The band gap is 2.4 eV for Pb₃P₂S₈ and 0.11 eV for Pb0.83Sn0.17Se.